Some typical values of the band gap are 0 eV for TaPdTe5, 0 eV for EuPdIn, 2.55 eV for K2PdC2, 0 eV for SrPd2Ge2, 0 eV for As3Pd5, 0 eV for YPd2Si2, 0 eV for La3Pd4Si4, 0 eV for Pb2Pd, 0 eV for Cu3Pd and 0 eV for UPd2Al3.